composition, source, unit cell
"Gd5Rh2In4 (Pbam, polycrystal, 295 K)", experimental, "a = 8.006 Å, b = 18.175 Å"
NbSn2 (Fddd), experimental, "a = 5.648 Å, b = 9.86 Å, c = 19.127 Å, 22.19 Å³ per atom"
"CoSi (P213, cubic chiral CoSi (B20))", experimental, a = 4.438 Å
"C6H4BrNO (P21/c, 290 K)", experimental, b = 6.29 Å
"PbBi2Te4 (R-3m, powder)", experimental, "a = 4.442 Å, c = 41.778 Å"
"BaSrGa4 (P6/mmm, 293 K)", experimental, "a = 4.388 Å, c = 4.915 Å"
CsS (Immm), experimental, "a = 5.232 Å, b = 6.992 Å, c = 9.615 Å"
CsEr2Cu3Se5 (Cmcm), experimental, "a = 4.103 Å, b = 14.668 Å, c = 17.232 Å, 23.57 Å³ per atom"
SmTiFe11 (I4/mmm), experimental, "a = 8.566 Å, c = 4.802 Å"
Ca2MnAlO5 (Ima2), experimental, "a = 14.953 Å, b = 5.463 Å, c = 5.231 Å, 11.87 Å³ per atom"
"AgH6C6NO2 (P21/c, 150 K)", experimental, 10.20 Å³ per atom
"PdSe2 (Pbca, orthorhombic puckered pentagonal layered, Pbca setting, 300 K)", experimental, "a = 5.77 Å, b = 5.91 Å, c = 7.73 Å"